Measured properties

Q: What Néel temperature has been measured for EuPd2As2 (I4/mmm, by magnetic susceptibility, on a single crystal)?
A: 11 K.

Q: What Néel temperature has been measured for SmFeAsO (P4/nmm, of the Fe moments, in an orthorhombic distortion of the structure, by muon spin relaxation, on a polycrystal, for Fe)?
A: 135.3 K.

Q: What Néel temperature has been measured for Yb(FeGe)6 (P6/mmm, roughly, of the Fe moments, by neutron diffraction, on a single crystal, for Fe)?
A: 500 K.

Task: give the experimental result for NpTe (Fm-3m, by susceptibility and Mössbauer spectroscopy).
Answer: Néel temperature 41 K